Values from experiment

Al1.08Pt2.92 (Pm-3m, 300 K) by measurement -> elastic constant C12 201 GPa
LiBr (Fm-3m, 300 K) by measurement -> elastic constant C12 19 GPa